ytterbium(II) selenide (YbSe)
Band gap: 1.35 eV

Cu2.05Mn0.98Sn0.99Se4
Band gap: 1.21 eV

LaFS0.11Se0.89
Band gap: 2.23 eV

Pb2NbO2(SeO3)2Cl
Band gap: 3.67 eV